Table 6. Forbidden gap of some solids
Material	Eg (eV)
PdGa₅	0
polonium (Po)	0
PrZnAsO	1.9
PrLuSe₃	1.56